LaC2 has no energy gap: it is a metal.

LaMg0.6667Ta0.3333O3 is a wide-gap material whose energy gap is 4.6 eV.

What is the energy gap of Ge5Ir3La2? It has none, as it is a metal.

BiLa has an energy gap of 0 eV. It is a metal.